The band gap in La₂S₃ amounts to around 2.8 eV. LaNi₉Si₄ has no band gap: it is a metal. LaPtSi is a metallic conductor, and has no band gap. What is the band gap of LaFe₂As₂? It has none, as it is a metal.